For Nb2B5, the band gap is zero.

Holmium dodecaboride (HoB12) has a band gap of 0 eV. It is a metal.

Lutetium nickel borocarbide (LuNi2B2C) is a metal (Eg = 0 eV).

For B4Rh4Sm, the band gap is zero.